PbSe (Fm-3m, film, 77 K): Dilatation deformation potential Dd of the L-point band gap (conduction minus valence band) under biaxial (111) strain, per unit strain. The gap of the [111] valley shifts by Dd*(2*e_inplane + e_normal) + Du*e_normal, tensile strain positive; positive Dd means the gap widens as the volume grows by measurement -> value 5.33 eV
BaSO4 (Pnma, powder): Activation energy for thermal decay of the SO3- centre (an oxygen vacancy holding one unpaired electron) in natural barite: upper end of the 0.87-1.18 eV range found for three samples. It is a positive barrier for loss of the ESR signal on heating, not a formation energy by measurement -> value 1.18 eV
GaN (P63mc, film, 5 K): Photoluminescence peak energy (absolute, not a shift) of a nonpolar (11-20) GaN/AlN superlattice with 2.3 nm GaN wells and 3.6 nm AlN barriers; above the bulk GaN gap by measurement -> value 3.7 eV
SrO (Fm-3m): Peak photon energy of the optical absorption band that the neutral oxygen vacancy (F centre, two trapped electrons) adds inside the band gap of SrO, at room temperature by measurement -> value 2.5 eV